The band gap of Ce2TeO2 is 2.1 eV. Lithium indate exhibits a band gap of around 4.0 eV. The accepted value for the band gap of Ti0.993V0.007O2 is 3.18 eV. Bi2Fe4O9 possesses a band gap of approximately 2.1 eV. Take the band gap of C4H8N2O3 to be around 4.95 eV. CsZr0.5W1.5O6 has a 3.5 eV band gap.